Reported measurements

In the laboratory, CaC2 (I4/mmm, powder) shows a highest zone-centre phonon of 1860 cm⁻¹.

In the laboratory, Si0.85Ge0.15 (Fd-3m, diamond-type random alloy, 300 K) shows a highest zone-centre phonon of 511 cm⁻¹.

According to lab measurements, NaBH4 (Fm-3m, powder, 295 K) has a highest zone-centre phonon of 2340 cm⁻¹.

In the laboratory, LaFeO3 (Pnma, powder, 80 K) shows a highest zone-centre phonon of 642 cm⁻¹.

According to lab measurements, Mn3O4 (I41/amd, tetragonal spinel, 300 K) has a highest zone-centre phonon of 660 cm⁻¹.

In the laboratory, ThO2 (Fm-3m, by Raman spectroscopy, on a single crystal) shows a highest zone-centre phonon of 466 cm⁻¹.

According to lab measurements, BaTeO3 (P21/c, powder) has a highest zone-centre phonon of 728 cm⁻¹.

According to lab measurements, HgS (F-43m, film) has a highest zone-centre phonon of 177 cm⁻¹.

According to lab measurements, In2S3 (I41/amd, tetragonal defect spinel) has a highest zone-centre phonon of 367 cm⁻¹.

According to lab measurements, BaSnO3 (Pm-3m, powder, cubic perovskite) has a highest zone-centre phonon of 640 cm⁻¹.

According to lab measurements, La(OH)3 (P63/m, powder, hexagonal) has a highest zone-centre phonon of 3620 cm⁻¹.

In the laboratory, LiTi2O4 (Fd-3m, at 294 K, by Raman scattering, on a single-crystalline film) shows a highest zone-centre phonon of 625 cm⁻¹.

In the laboratory, NaAlH2CO5 (Imma, powder) shows a highest zone-centre phonon of 3280 cm⁻¹.

In the laboratory, HgS (P3221) shows a highest zone-centre phonon of 342 cm⁻¹.

In the laboratory, CsVOF4 (Pnma) shows a highest zone-centre phonon of 1030 cm⁻¹.

According to lab measurements, Ba2ZnMoO6 (Fm-3m, powder) has a highest zone-centre phonon of 785 cm⁻¹.